Band gap
- manganese selenophosphate: 2.27 eV
- Cs5P5Se12: 2.17 eV